BiOF's band gap is 3.6 eV. TaO₂F has a band gap of 4.1 eV. CsIO₂F₂'s band gap is about 4.5 eV. For NaSb₃F₁₀, $E_g$ = 5.0 eV. BaSF's band gap is about 2.7 eV. K₂SiF₆'s band gap is 9.6 eV.